The accepted value for the energy gap of CuGa0.3Al0.7O2 is 2.1 eV. BGSe has a 2.64 eV energy gap. Zn0.24Ga0.76N0.76O0.24 is characterized by an energy gap of 2.78 eV. Mercury selenogallate (HgGa2Se4) is a semiconductor with an energy gap of around 1.95 eV. With an energy gap of 9.8 eV, gallium fluoride (GaF3) is an insulator. $E_g$(Zn0.12Mn0.88Ga2Se4) = 2.65 eV.